It takes approximately 1.4 eV to lift an electron across the band gap of MoWS₄.

PtS is known to have a band gap of around 0.64 eV.

SnS0.4Se1.6's band gap is 1.41 eV.

Cu₃LuS₃ is known to have a band gap of 1.5 eV.

The accepted value for the band gap of CdTm₂S₄ is around 2.4 eV.

AgBi(PS₃)₂ is a semiconductor. Its band gap is 1.7 eV.

Tl₄GeS₄ has a wider band gap (2.1 eV) than Pb₇Sb₈S₁₉ (1.4 eV).

Eu₂ZnGe₂S₆O is a semiconductor with a band gap of 2.35 eV.

The valence and conduction bands of GaS0.37Se0.63 are separated by 2.24 eV.